When GaCuO2 (Pna21, 293 K) is measured, the unit cell is a = 5.46 Å, b = 6.61 Å, c = 5.274 Å, 11.90 Å³ per atom.
When Mn16SiC4 (C2/m, 293 K) is measured, the unit cell is 10.61 Å³ per atom.
When Mn2P2O7 (C2/m, powder, 296 K) is measured, the unit cell is a = 6.62 Å, b = 8.578 Å, c = 4.538 Å.
Researchers measured C9H8BrIOSe (P21, 293 K) and found that its unit cell is 13.95 Å³ per atom.
When ZnH6C4N3F (I-42d, 293 K) is measured, the unit cell is a = 13.509 Å, c = 6.42 Å, 9.76 Å³ per atom.
Researchers measured KBa4Bi3O (I4/mcm) and found that its unit cell is a = 8.968 Å, c = 16.664 Å.
Researchers measured CoSb2 (P21/c, powder) and found that its unit cell is a = 6.508 Å, b = 6.388 Å, c = 6.543 Å.
When GdB4 (P4/mbm, powder, tetragonal) is measured, the unit cell is a = 7.136 Å, c = 4.038 Å.
When NiCN2 (P63/mmc, 293 K) is measured, the unit cell is a = 3.153 Å.
When TiO2 (I41/amd) is measured, the unit cell is a = 3.784 Å, c = 9.514 Å, 11.36 Å³ per atom.
When Li6ZrBeF12 (I41/amd) is measured, the unit cell is a = 6.57 Å, c = 18.62 Å, 10.05 Å³ per atom.
Researchers measured Sc2TiIr5B2 (P4/mbm) and found that its unit cell is a = 9.329 Å, c = 3.103 Å.